Laboratory data

- Na6ZnSn2 (C2/m, 293 K): unit cell (experimental) 28.26 Å³ per atom
- La2Au (Pnma, 295 K): unit cell (experimental) a = 7.506 Å
- ScGa3 (Pm-3m, powder, cubic AuCu3-type): unit cell (experimental) a = 4.092 Å
- TaSnS2 (P63/mmc, powder): unit cell (experimental) a = 3.306 Å, c = 17.442 Å
- MnFeAlB2 (Cmmm, powder): unit cell (experimental) a = 2.926 Å, b = 11.014 Å, c = 2.9 Å
- Ti0.984Nb0.016 (P6/mmm): unit cell (experimental) a = 4.627 Å, c = 2.828 Å
- TiBrO (Pmmn): unit cell (experimental) a = 3.487 Å, b = 3.787 Å, c = 8.529 Å, 18.77 Å³ per atom
- Cs5ThP3S12 (P21/c, 163 K): unit cell (experimental) 30.52 Å³ per atom
- YCrO3 (Pnma, ceramic, orthorhombic distorted perovskite, Pnma setting, 300 K): unit cell (experimental) a = 5.512 Å, b = 7.535 Å, c = 5.246 Å
- BSBr (P21/c): unit cell (experimental) 26.09 Å³ per atom
- RbCrP2O7 (P21/c, 298 K): unit cell (experimental) 13.28 Å³ per atom
- C5H4O2 (P-1, 173 K): unit cell (experimental) 10.34 Å³ per atom
- Nb (Im-3m, powder): unit cell (experimental) a = 3.301 Å
- C8H10N2O3 (Cc, 223 K): unit cell (experimental) 10.17 Å³ per atom
- AgB(CN)4 (P-43m): unit cell (experimental) a = 5.732 Å
- Sr0.9La0.1Cu0.98Ni0.02O2 (P4/mmm): unit cell (experimental) a = 3.943 Å, c = 3.417 Å